Ba2Cr4GeSe10 is characterized by a band gap of 0.64 eV.

MgGa2Se4 (I-4) possesses a band gap of 2.96 eV.

Take the band gap of CsCe2CuSe4 to be around 1.55 eV.

The conduction band of Cu2.95SbSe4 lies approximately 0.29 eV above its valence band.

It takes approximately 2.23 eV to lift an electron across the band gap of LaS0.108Se0.892F.

RbSmGeSe4 exhibits a band gap of 2.2 eV.